Laboratory data

[measured] MgNi3C (Pm-3m, polycrystal, 295 K): resistivity = 90 μΩ cm
[measured] YB6 (Pm-3m, polycrystal, 295 K): resistivity = 40.5 μΩ cm
[measured] Al (Fm-3m, polycrystal, 293 K): resistivity = 2.65 μΩ cm
[measured] Nb4N3 (I4/mmm, film, 30 nm, tetragonal gamma, distorted rock-salt, 300 K): resistivity = 37.18 μΩ cm
[measured] CoNi (Fm-3m, 300 K): resistivity = 9 μΩ cm
[measured] UAs0.94Se1.06 (P4/nmm, in the basal plane, 300 K): resistivity = 275 μΩ cm
[measured] Dy (P63/mmc, along c, 295 K): resistivity = 76.6 μΩ cm
[measured] SrNbO3 (Pnma, film, 10 nm, 295 K): resistivity = 69 μΩ cm
[measured] Al13Co4 (Pmn21, along b, 295 K): resistivity = 169 μΩ cm
[measured] BaFeNiAs2 (I4/mmm, in the basal plane, 295 K): resistivity = 80 μΩ cm
[measured] Au2Pb0.951 (Fd-3m, 295 K): resistivity = 35.9 μΩ cm
[measured] Ba3NaN (P63/mmc, 293 K): resistivity = 240 μΩ cm
[measured] Cd (P63/mmc, 295 K): resistivity = 7.27 μΩ cm
[measured] Mn3Pt (Pm-3m, film, 5 nm, 295 K): resistivity = 125 μΩ cm
[measured] Yb(Ni2P)2 (P42/mnm, in the basal plane, 300 K): resistivity = 70 μΩ cm
[measured] MgB1.9C0.1 (P6/mmm, in the basal plane, 300 K): resistivity = 20 μΩ cm
[measured] CoSi2 (Fm-3m, film, fluorite, 300 K): resistivity = 16 μΩ cm
[measured] Ce(NiGe)2 (I4/mmm, in the basal plane, 295 K): resistivity = 75 μΩ cm
[measured] TiH2 (Fm-3m, polycrystal, 298 K): resistivity = 71 μΩ cm
[measured] Mg3Bi2 (P-3m1, in the basal plane, 300 K): resistivity = 2000 μΩ cm
[measured] Ho (P63/mmc, along c, 295 K): resistivity = 60.5 μΩ cm
[measured] Sr(CuAs)2 (I4/mmm, in the basal plane, 300 K): resistivity = 54 μΩ cm
[measured] In3Ir (P42/mnm, polycrystal, 290 K): resistivity = 700 μΩ cm
[measured] Cs (Im-3m, polycrystal, 293 K): resistivity = 20.5 μΩ cm